Band gap
- GaInO3: 3.3 eV
- CeIn3: 0 eV
- Zn4In2S7: 2.79 eV
- Ga0.6In0.4As: 0.9 eV
- CsInTe2: 2.16 eV
- Zn2In2O5: 2.9 eV